With a gap of around 2.29 eV, Cu0.635Ga0.62Ge0.375S2 is a semiconductor. The valence and conduction bands of NaCu2O2 are separated by 2.25 eV. CuAl0.5Ga0.5O2's gap is around 2.84 eV. Cu2HgGeS4 is known to have a gap of 1.6 eV. Cu0.665Ga0.635Ge0.36S2 is known to have a gap of 2.28 eV. How wide is the gap in CuAuSe4? It's approximately 0.52 eV.